It takes about 2.38 eV to lift an electron across the forbidden gap of MgEr2S4.

CsMg0.25W1.75O6 is characterized by a forbidden gap of around 3.5 eV.